Table 8. Gap of some solids
Material	$E_g$ (eV)
nickel ditelluride (NiTe2)	0
Sn0.97Ni0.03O2	3.76
nickel thiophosphate (NiPS3)	1.6
UNi2Si2	0